What is the bandgap of PuPd3? It has none, as it is a metal.

For CePd2Al3, the bandgap is zero.

What is the bandgap of PdTl2? It has none, as it is a metal.

PdSbSe has no bandgap: it is a metal.

K2PdC2 has a bandgap of about 2.55 eV.

The bandgap of Pd3Ag2S is 0 eV, as it is metallic.